Reported measurements

- Cr3Te4 (C2/m, powder): Approximate decrease of the volume of the CrTe6 octahedron around the Cr(1) site (Wyckoff 2a) between ambient pressure and 30 GPa; positive means it shrinks. Quasi-hydrostatic compression, not biaxial strain: value (experimental) 27 %
- ScAl3 (Pm-3m, polycrystal): Relative decrease of the cubic lattice parameter of ScAl3 when Ti replaces 26% of the Sc (Sc0.74Ti0.26Al3), compared with undoped ScAl3; a positive number is a contraction: value (experimental) 0.8 %